Band gap
- BaY2NiO5: 2.3 eV
- ErV2BiO8: 2.63 eV
- Bi7O5F11: 4.05 eV
- YTaN2O: 2.1 eV
- cupric tungstate (CuWO4): 2.3 eV
- Bi12TiO20: 3.1 eV